YMoB4
Bandgap: 0.28 eV

ErMo6S8
Bandgap: 0 eV

magnesium molybdate
Bandgap: 4.97 eV

molybdenum (Mo)
Bandgap: 0 eV

FeZnMo3O8
Bandgap: 1.2 eV

Rb2Ba(MoO4)2
Bandgap: 4.4 eV

YMo6Se8
Bandgap: 0 eV

La2MoO6
Bandgap: 3.65 eV

Mo4Ru2Se8
Bandgap: 1.3 eV

LiMo6Se8
Bandgap: 0 eV